The band gap in GdScS3 amounts to around 2.1 eV.

Gd1.05Sc0.95Se3 has a 1.2 eV band gap.

GdAlO3 has a wider band gap (7.08 eV) than Ca2GdSbO6 (4.7 eV).

KGd(WO4)2 is known to have a band gap of 4.3 eV.

Cu3GdS3 possesses a band gap of around 1.62 eV.